Bi₂Te₂S is a narrow-gap material with a forbidden gap of around 0.22 eV.

The valence and conduction bands of tellurium(IV) oxide (TeO₂) are separated by 3.8 eV.

With a forbidden gap of approximately 1.95 eV, RbCuTeS₃ is a semiconductor.

Sr₂NiTeO₆ has a 3.71 eV forbidden gap.